TlCuSe (P4/nmm) by measurement -> unit cell a = 4.087 Å, c = 8.195 Å
MgTiO3 (R-3, ceramic, ilmenite, hexagonal setting) by measurement -> unit cell a = 5.054 Å, c = 13.898 Å
CsLiF2 (C2/c) by measurement -> unit cell a = 6.01 Å, b = 11.64 Å, c = 8.18 Å
Ca2SrFe2O5Cu2Se2 (I4/mmm, 300 K) by measurement -> unit cell a = 3.914 Å, c = 26.348 Å
SrSmCuS3 (Pnma, polycrystal) by measurement -> unit cell a = 10.442 Å, b = 3.988 Å, c = 12.954 Å
MnNiSi (Pnma, powder) by measurement -> unit cell c = 6.89 Å
CeSeF (P4/nmm, powder) by measurement -> unit cell a = 4.09 Å
CrB4 (Immm, 293 K) by measurement -> unit cell a = 2.872 Å, b = 4.748 Å, c = 5.486 Å, 7.48 Å³ per atom
BaGa2GeS6 (R3, 93 K) by measurement -> unit cell a = 9.602 Å, c = 8.689 Å
Ga2CuCl8 (P21/c) by measurement -> unit cell 26.94 Å³ per atom
Y(IO3)3 (P21/c) by measurement -> unit cell a = 8.685 Å, b = 5.964 Å
CdP2H16C5Cl2O9 (P-1, 150 K) by measurement -> unit cell 10.71 Å³ per atom
CrSi2 (P6422, powder) by measurement -> unit cell a = 4.428 Å, c = 6.368 Å
Li2C2 (Immm) by measurement -> unit cell a = 3.656 Å, b = 4.834 Å, c = 5.442 Å
C8H8N2S (P-1, 298 K) by measurement -> unit cell 10.66 Å³ per atom
Mg2GeB2Rh5 (P4/mbm) by measurement -> unit cell a = 9.317 Å, c = 2.906 Å, 12.61 Å³ per atom
Tl2S (R3) by measurement -> unit cell a = 12.15 Å, c = 18.19 Å, 28.71 Å³ per atom
Hf2Al (I4/mcm) by measurement -> unit cell a = 6.776 Å, c = 5.372 Å
B6O (R-3m) by measurement -> unit cell a = 5.374 Å, c = 12.331 Å, 7.34 Å³ per atom
LaVO3 (P21/c) by measurement -> unit cell 12.08 Å³ per atom
V0.85Mo0.15O2 (P42/mnm, 300 K) by measurement -> unit cell a = 4.588 Å, c = 2.863 Å
Ca2Sb2S5 (P21/c) by measurement -> unit cell 25.33 Å³ per atom
MgV2O5 (Cmcm) by measurement -> unit cell c = 11.02 Å
C3H6ON6 (P21/c, 295 K) by measurement -> unit cell 10.22 Å³ per atom